Tl0.8In0.8Sn0.2Se2 is characterized by a band gap of approximately 1.79 eV. Consider Cu2Sn0.5Si0.5S3, which has a band gap of 1.4 eV. SmTaO4 has a band gap of 3.68 eV. E_g(SmOCl) = 4.74 eV.